Table 3. Forbidden gap of some solids
Material	E_g (eV)
FeP4	0.32
Cd2P2Se6	2.28
As0.7P0.3	0.28
LaZnPO	1.5
FeP2	0.37
ScPO4	7.2
In3As1.989P1.011	0.7
LiNiPO4	5.1
BaNb2P2O11	3.55
MnP4 (C2/c)	0.28